Nb21S8 is a metal, with no band gap. BaNb2P2O11 is known to have a band gap of about 3.55 eV. The band gap of Rb7NbAs4 is 1.8 eV. Nb3Ir is a metal, with no band gap. Lead magnesium niobate is a wide-gap material whose band gap is approximately 3.41 eV. The accepted value for the band gap of Na0.5Bi2.5Nb2O9 is approximately 3.46 eV.